Sn3Se5S is a semiconductor. Its band gap is 1.41 eV.

The valence and conduction bands of La4Se3O4 are separated by 1.89 eV.

Ba4Ga4SnSe12 has a band gap of 2.16 eV.

What is the band gap of CsZnYSe3? It is around 2.41 eV.

The conduction band of Mg(ScS2)2 lies around 3.0 eV above its valence band.

Ba3Sc2Ag2Se2O5 is characterized by a band gap of 2.58 eV.

ScRh2 is metallic, so its band gap is 0 eV.

Cs2NaScI6 has a 3.1 eV band gap.

Sc2Se3 ($E_g$ = 2.13 eV) is a semiconductor.

With a band gap of approximately 5.38 eV, Sr2ScO3F is an insulator.